| Material | Gap (eV) |
|---|---|
| SmSF | 2.53 |
| samarium sesquioxide | 5.0 |